{"formula": "Ba3Y1.9985Lu1.9985Bi0.003O9 (R3)", "source": "measured", "unit cell": "a = 6.021 Å, c = 24.991 Å"}
{"formula": "Cu0.05Zn0.95Cr2Se4 (Fd-3m, 295 K)", "source": "measured", "unit cell": "a = 10.49 Å"}
{"formula": "Na3SbSe4 (I-43m, powder)", "source": "measured", "unit cell": "a = 7.48 Å"}
{"formula": "V2P2PbO13 (P21/c, 293 K)", "source": "measured", "unit cell": "13.56 Å³ per atom"}
{"formula": "CaSb4H6S2O16 (C2/c)", "source": "measured", "unit cell": "12.06 Å³ per atom"}
{"formula": "SrPdSn (Pnma, powder)", "source": "measured", "unit cell": "a = 7.587 Å, b = 4.712 Å, c = 8.166 Å"}
{"formula": "K3Al2As3 (P21/m, 293 K)", "source": "measured", "unit cell": "27.73 Å³ per atom"}
{"formula": "Mg3Bi2 (P-3m1, powder)", "source": "measured", "unit cell": "a = 4.654 Å, c = 7.388 Å"}